The energy gap in LiCl amounts to 9.4 eV.

Li0.1Zn0.9Ge1.1Ga0.9N3 is a wide-gap material whose energy gap is 3.1 eV.